Experimental results

According to lab measurements, Mg2SiO4 (Imma, 298 K) has a standard entropy of 86.38 J/(mol K).

In the laboratory, LiAlSi2O6 (C2/c, 298.15 K) shows a standard entropy of 129.3 J/(mol K).

In the laboratory, CdCl2 (R-3m, 298.15 K) shows a standard entropy of 115.3 J/(mol K).

In the laboratory, BaSiO3 (P212121, 298 K) shows a standard entropy of 109.6 J/(mol K).

According to lab measurements, DyCl3 (C2/m, 298.15 K) has a standard entropy of 175.4 J/(mol K).

In the laboratory, C5H12O4 (I-4, 298.15 K) shows a standard entropy of 198.1 J/(mol K).

In the laboratory, Cu2S (P21/c, powder, 298 K) shows a standard entropy of 116.2 J/(mol K).

According to lab measurements, La2O3 (P-3m1, 298.15 K) has a standard entropy of 127.3 J/(mol K).

In the laboratory, PbI2 (P-3m1, 298.15 K) shows a standard entropy of 175 J/(mol K).

According to lab measurements, C2H6O2S (Cmcm, 298.15 K) has a standard entropy of 145.5 J/(mol K).

According to lab measurements, InP (F-43m, 298.15 K) has a standard entropy of 59.8 J/(mol K).

In the laboratory, ZrSiO4 (I41/amd, 298.15 K) shows a standard entropy of 84.12 J/(mol K).

In the laboratory, BaH4(BrO)2 (C2/c, 295 K) shows a standard entropy of 226 J/(mol K).

In the laboratory, Au2S (Pn-3m, 298.15 K) shows a standard entropy of 128 J/(mol K).

According to lab measurements, EuO (Fm-3m, 298.15 K) has a standard entropy of 83.6 J/(mol K).

According to lab measurements, NbB2 (P6/mmm, 298.15 K) has a standard entropy of 38.1 J/(mol K).

In the laboratory, BiSI (Pnma, 298 K) shows a standard entropy of 151.1 J/(mol K).

According to lab measurements, Tl (P63/mmc, 298.15 K) has a standard entropy of 64.2 J/(mol K).

According to lab measurements, FeCl2 (R-3m, 298.15 K) has a standard entropy of 118.1 J/(mol K).

According to lab measurements, BaF2 (Fm-3m, 298.15 K) has a standard entropy of 96.39 J/(mol K).

According to lab measurements, La2Hf2O7 (Fd-3m, 298.15 K) has a standard entropy of 246.9 J/(mol K).

According to lab measurements, WS2 (P63/mmc, 298.15 K) has a standard entropy of 67.8 J/(mol K).

According to lab measurements, ZnCr2O4 (Fd-3m, 298.15 K) has a standard entropy of 128.6 J/(mol K).

According to lab measurements, AgIO3 (Pca21, 298.15 K) has a standard entropy of 149.4 J/(mol K).

In the laboratory, Ag7AsS6 (P213, 298 K) shows a standard entropy of 594 J/(mol K).

In the laboratory, FeAg2SnS4 (I-42m, 298 K) shows a standard entropy of 285.5 J/(mol K).

In the laboratory, Mn (I-43m, 298.15 K) shows a standard entropy of 32 J/(mol K).

According to lab measurements, KAlSi3O8 (P-1, 298.15 K) has a standard entropy of 214.2 J/(mol K).

In the laboratory, BiSeI (Pnma, powder, 298 K) shows a standard entropy of 147.4 J/(mol K).

According to lab measurements, RuSe2 (Pa-3, powder, 298.15 K) has a standard entropy of 80.61 J/(mol K).

In the laboratory, Au (Fm-3m, 298.15 K) shows a standard entropy of 47.4 J/(mol K).

According to lab measurements, UTi2O6 (C2/m, 298.15 K) has a standard entropy of 175.6 J/(mol K).